BaTa₂V₂O₁₁ is characterized by a forbidden gap of 2.36 eV. Lu0.5Sc0.5FeO3 has a forbidden gap of approximately 1.75 eV. The forbidden gap of La₃NbO₇ is 3.9 eV. The forbidden gap is 5.1 eV in lithium nickel phosphate, against 3.1 eV in rubidium metavanadate (RbVO₃). KSrCO₃F is characterized by a forbidden gap of 6.36 eV.